HgMg
Band-gap energy: 0 eV

Tl₂Hg₃Se₄
Band-gap energy: 1.57 eV

Cd0.2595Hg0.7405Te
Band-gap energy: 0.16 eV

Cd₂Hg₂Br₂S₂
Band-gap energy: 2.41 eV

BaHg
Band-gap energy: 0 eV

mercuric bromoiodide (HgIBr)
Band-gap energy: 2.7 eV

Hg₃Zr
Band-gap energy: 0 eV

HgSb₄S₈
Band-gap energy: 1.68 eV

K₂HgSnSe₄
Band-gap energy: 2.01 eV

Hg₃Te₂Br₂
Band-gap energy: 2.7 eV